How wide is the energy gap in Ag2SnSe3? It's approximately 0.81 eV.

Take the energy gap of BaFe1.79Se3 to be 0.3 eV.